Consider barium titanium sulfide (BaTiS3), which has a band gap of approximately 0.3 eV. CsBa2SnS4Cl has a wider band gap (2.6 eV) than BaCd2P2 (1.46 eV). Ba2As2S5 is a semiconductor. Its band gap is 2.02 eV. Take the band gap of Ba5Nb4O15 to be 3.8 eV. The band gap of Ba2GdSbO6 is 4.46 eV.